The band gap is 2.45 eV for Na₂FeH₄C₅(N₂O)₃, 3.5 eV for potassium hexatitanate (K₂Ti₆O₁₃), 1.36 eV for CsTe₂O₆, 3.12 eV for Ti0.9532V0.0468O2, 2.6 eV for In₂O₃(ZnO)₃, 3.59 eV for cadmium telluromolybdate, 4.09 eV for KLaTiO₄, 2.78 eV for Ba₂Sb₂O₂S₃, 3.1 eV for CsHgNCl₂O₃ and 0 eV for ruthenium(IV) oxide.